Measured properties

La3Ni2O7 (Cmmm, 1313 stacked Ruddlesden-Popper polymorph, Cmmm setting, 295 K) by measurement -> unit cell a = 5.438 Å, b = 5.47 Å, c = 20.36 Å